## Cs2MoO4 (Pnma, powder, 298.15 K)
Lab-measured results
formation enthalpy: -1520 kJ/mol

## CdO (Fm-3m, rock salt, 298.15 K)
Lab-measured results
formation enthalpy: -257 kJ/mol

## Si3N4 (P31c, powder, 298.15 K)
Lab-measured results
formation enthalpy: -829 kJ/mol

## CsUF6 (R-3, 298.15 K)
Lab-measured results
formation enthalpy: -2740 kJ/mol

## SnO2 (P42/mnm, 298 K)
Lab-measured results
formation enthalpy: -581 kJ/mol

## Fe2O3 (R-3c, 298 K)
Lab-measured results
formation enthalpy: -824 kJ/mol

## Ag2SeO3 (P21/c)
Lab-measured results
formation enthalpy: -365 kJ/mol

## Y3Pd4 (R-3, give or take 0.038, by direct-synthesis calorimetry)
Lab-measured results
formation enthalpy: -650 kJ/mol

## MgFe2O4 (Fd-3m, 298.15 K)
Lab-measured results
formation enthalpy: -1440 kJ/mol

## Cr3C2 (Pnma, 298 K)
Lab-measured results
formation enthalpy: -81 kJ/mol

## YCl3 (C2/m, 298 K)
Lab-measured results
formation enthalpy: -1000 kJ/mol

## Cs3Na(MoO4)2 (P-3m1, powder, glaserite type, 298.15 K)
Lab-measured results
formation enthalpy: -3000 kJ/mol

## ScRu (Pm-3m, powder)
Lab-measured results
formation enthalpy: -89 kJ/mol

## U3Si (I4/mcm, at 298 K, by calorimetry)
Lab-measured results
formation enthalpy: -105 kJ/mol

## TiSi2 (Fddd)
Lab-measured results
formation enthalpy: -171 kJ/mol

## LiBF4 (P3121, 298 K)
Lab-measured results
formation enthalpy: -1840 kJ/mol

## Na4FeO3 (Cc, 298 K)
Lab-measured results
formation enthalpy: -1210 kJ/mol

## Pr13Cd58 (P63/mmc, powder, 298 K)
Lab-measured results
formation enthalpy: -2500 kJ/mol

## Fe3O4 (Fd-3m, powder, spinel (magnetite), 298.15 K)
Lab-measured results
formation enthalpy: -1120 kJ/mol

## KBr (Fm-3m)
Lab-measured results
formation enthalpy: -394 kJ/mol

## GaNi (Pm-3m, give or take 0.02, by high-temperature direct synthesis calorimetry)
Lab-measured results
formation enthalpy: -90 kJ/mol

## Cu3Pt (Pm-3m)
Lab-measured results
formation enthalpy: -43 kJ/mol

## K2SnCl6 (Fm-3m, powder, 298 K)
Lab-measured results
formation enthalpy: -1480 kJ/mol

## CdHClO (P63mc, powder, 298 K)
Lab-measured results
formation enthalpy: -498 kJ/mol